PrAg₂In is a metal (Eg = 0 eV).

What is the band gap of PrNi₅? It has none, as it is a metal.

For PrCu₂Si₂, the band gap is zero.

PrZnAsO has a 1.9 eV band gap.

Po has no band gap: it is a metal.

Pd₃Sn₂ is a metal (Eg = 0 eV).